Values from experiment

When Sr2CoO2Cu2S2 (I4/mmm, powder, 298 K) is measured, the unit cell is a = 3.991 Å, c = 17.716 Å. When SbRu (Pnma) is measured, the unit cell is a = 5.961 Å, b = 3.702 Å, c = 6.58 Å, 18.15 Å³ per atom. Researchers measured YCo2 (Fd-3m, powder) and found that its unit cell is a = 7.197 Å. Researchers measured TiGaNi (P-62m) and found that its unit cell is a = 6.798 Å, c = 3.167 Å, 14.08 Å³ per atom. When SmCo3B2 (P6/mmm) is measured, the unit cell is a = 5.11 Å, c = 2.995 Å, 11.29 Å³ per atom. Researchers measured KNO3 (R3m, 298 K) and found that its unit cell is a = 5.47 Å, c = 8.992 Å. Researchers measured RbCdC3S3N3 (P21/c) and found that its unit cell is 21.67 Å³ per atom. Researchers measured Nb2CS (P63/mmc, powder) and found that its unit cell is a = 3.278 Å, c = 11.49 Å. Researchers measured YbCuSi (P63/mmc) and found that its unit cell is a = 4.13 Å, c = 7.15 Å, 17.60 Å³ per atom. Researchers measured TmAu3Al7 (R-3c, 293 K) and found that its unit cell is a = 7.998 Å. Researchers measured LaCrO3 (Pm-3m) and found that its unit cell is a = 3.88 Å, 11.68 Å³ per atom. Researchers measured PH12C6N3 (R3m, 100 K) and found that its unit cell is a = 9.494 Å, c = 6.959 Å, 8.23 Å³ per atom. Researchers measured BaTi2O5 (Pnma) and found that its unit cell is a = 10.238 Å, b = 3.927 Å, c = 10.928 Å. When Cu3As2O8 (P21/c) is measured, the unit cell is 11.85 Å³ per atom. When Nd2Zr3Mo9O36 (R-3c) is measured, the unit cell is a = 9.804 Å, c = 58.467 Å, 16.22 Å³ per atom. When CO (P213) is measured, the unit cell is a = 5.64 Å. Researchers measured K2CuH12Se2O14 (P21/c, 170 K) and found that its unit cell is 11.11 Å³ per atom. Researchers measured V6PbO11 (P63/mmc) and found that its unit cell is a = 5.789 Å, c = 13.226 Å, 10.66 Å³ per atom. When Ca3Mn1.1Ru0.9O7 (Cmc21, orthorhombic n=2 Ruddlesden-Popper, Bb21m, Bb21m setting, 10 K) is measured, the unit cell is a = 5.368 Å, b = 5.403 Å. When Na3FeSe3 (P21/c) is measured, the unit cell is 24.98 Å³ per atom. Researchers measured NaOsO3 (Pnma, powder) and found that its unit cell is a = 5.384 Å, b = 7.58 Å, c = 5.328 Å. When Fe2O3 (Ia-3, powder, cubic bixbyite, 300 K) is measured, the unit cell is a = 9.404 Å. Researchers measured Sr2NdBiO6 (P21/c) and found that its unit cell is 15.40 Å³ per atom. Researchers measured C7H7N2O3 (P-1, 100 K) and found that its unit cell is 9.08 Å³ per atom.